- CH(NH2)2Pb0.5Sn0.5I3 (Pm-3m, cubic perovskite (alpha), 298 K): unit cell (lab-measured) a = 6.34 Å
- NpMn2 (Fd-3m, powder): unit cell (lab-measured) a = 7.23 Å
- C17Fe5NiO16 (P-1, 296 K): unit cell (lab-measured) a = 9.03 Å, b = 9.57 Å, c = 15.6 Å
- Nd2MgNi2 (P4/mbm): unit cell (lab-measured) a = 7.53 Å
- MoTe1.42Se0.58 (P63/mmc, 100 K): unit cell (lab-measured) a = 3.44 Å, c = 13.8 Å
- NdMnO3 (Pnma, 295 K): unit cell (lab-measured) b = 7.55 Å
- PdO (P42/mmc): unit cell (lab-measured) a = 3.02 Å, c = 5.31 Å, 12.1 Å³ per atom
- C4H5O2 (P-1, 213 K): unit cell (lab-measured) 9.6 Å³ per atom
- H4C6NClO2 (P1, 90 K): unit cell (lab-measured) 11.1 Å³ per atom
- EuS (Fm-3m): unit cell (lab-measured) a = 5.97 Å
- ZnPH4C3N2O4 (Pbca, 296 K): unit cell (lab-measured) a = 8.8 Å, b = 8.81 Å, c = 16.66 Å, 10.8 Å³ per atom
- CsHSO4 (P21/c): unit cell (lab-measured) 16.3 Å³ per atom
- DyFeO3 (Pnma, 293 K): unit cell (lab-measured) a = 5.6 Å, b = 7.63 Å, c = 5.3 Å, 11.3 Å³ per atom
- KMnO4 (Pnma): unit cell (lab-measured) a = 9.13 Å, b = 5.73 Å, c = 7.44 Å, 16.2 Å³ per atom
- GdMn2Si2 (I4/mmm): unit cell (lab-measured) a = 3.95 Å
- CuPH5C2O4 (P21/c, 293 K): unit cell (lab-measured) 10.6 Å³ per atom
- Rb3H5Pd (P4/mbm): unit cell (lab-measured) a = 7.8 Å, c = 5.99 Å, 20.2 Å³ per atom
- H2C3SN (P21/c, 293 K): unit cell (lab-measured) 12.6 Å³ per atom
- Li2SnAu (F-43m): unit cell (lab-measured) a = 6.44 Å, 16.7 Å³ per atom
- LaCo9Si4 (I4/mcm, tetragonal LaFe9Si4-type, 300 K): unit cell (lab-measured) a = 7.83 Å, c = 11.57 Å
- Ti3Sb (Pm-3n): unit cell (lab-measured) a = 5.22 Å, 17.8 Å³ per atom
- Lu0.5Er0.5VO4 (I41/amd): unit cell (lab-measured) a = 7.06 Å, c = 6.25 Å
- Mg0.977Al0.043Si0.980O3 (R-3): unit cell (lab-measured) a = 4.73 Å, c = 13.54 Å
- Te4P2O13 (P21/c): unit cell (lab-measured) 13.8 Å³ per atom
- C7H4F2N2 (P-1, 150 K): unit cell (lab-measured) 11.3 Å³ per atom
- MgSiO3 (Pbca, powder, 299 K): unit cell (lab-measured) a = 18.22 Å, b = 8.81 Å, c = 5.17 Å
- As2Se3 (P21/c): unit cell (lab-measured) a = 4.3 Å, b = 9.94 Å, c = 12.91 Å
- Tl4Si5O12 (C2/c, 293 K): unit cell (lab-measured) 16.6 Å³ per atom
- Fe0.95Ni0.05Se (P4/nmm): unit cell (lab-measured) a = 3.77 Å, c = 5.51 Å
- PbBrF (P4/nmm): unit cell (lab-measured) a = 4.18 Å, c = 7.59 Å, 22.1 Å³ per atom
- C22H4F8O2 (P-1, 296 K): unit cell (lab-measured) a = 4.89 Å, b = 5.63 Å, c = 14.68 Å
- AsI3 (R-3, powder, rhombohedral molecular, hexagonal setting, 300 K): unit cell (lab-measured) a = 7.21 Å, c = 21.41 Å